Going from Cs4GeP4S12 to K2Zn3S4, the band gap rises from 3.1 eV to 3.7 eV. The valence and conduction bands of SnP2S6 are separated by approximately 2.3 eV. How wide is the band gap in Ba3Zr2S7? It's approximately 1.28 eV.